{"formula": "Cu1.6Ni1.4Sn (Fm-3m)", "source": "measured", "unit cell": "a = 5.952 Å"}
{"formula": "CsMnCuS2 (I4/mmm)", "source": "measured", "unit cell": "a = 4.051 Å"}
{"formula": "NdH2SO5F (P21/c, 293 K)", "source": "measured", "unit cell": "10.63 Å³ per atom"}
{"formula": "Fe3.191Cr0.109Ge (P63/mmc)", "source": "measured", "unit cell": "a = 5.181 Å, c = 4.226 Å"}
{"formula": "Sm2MnNiO6 (P21/c, powder, 300 K)", "source": "measured", "unit cell": "b = 5.521 Å"}
{"formula": "SrCrF6 (R-3m)", "source": "measured", "unit cell": "a = 7.109 Å, c = 6.863 Å, 12.52 Å³ per atom"}
{"formula": "LiAuF6 (R-3)", "source": "measured", "unit cell": "a = 4.995 Å, c = 13.704 Å"}
{"formula": "ZrI2 (Pmn21)", "source": "measured", "unit cell": "a = 3.744 Å, b = 6.831 Å, c = 14.886 Å, 31.73 Å³ per atom"}